The accepted value for the bandgap of Cs2SnI0.43Cl5.57 is about 3.32 eV.

Scandium iodate (Sc(IO3)3) is characterized by a bandgap of about 4.52 eV.

The conduction band of chromium triiodide (CrI3) lies 1.2 eV above its valence band.

Arsenous iodide (AsI3) possesses a bandgap of 2.08 eV.